How wide is the forbidden gap in EuZn₂Sb₂? It's about 0.45 eV.

ZrCo₂Zn₂₀ is a metal, with no forbidden gap.

Zn0.51Mn0.49Ga2Se4 (Eg = 2.38 eV) is a semiconductor.

Eg(Zn0.07Ga0.93N0.93O0.07) = 2.89 eV.

ZnCe₆Si₂S₁₄ and ZnCaOS have forbidden gaps of 1.8 and 3.7 eV, respectively.

Zinc aluminum sulfide's forbidden gap is about 3.42 eV.

ZnIn₂S₄ (hexagonal) has a 2.29 eV forbidden gap.

Cd0.37Zn0.63Se has a 2.23 eV forbidden gap.

What is the forbidden gap of ZnSe0.91Te0.09? It is around 2.42 eV.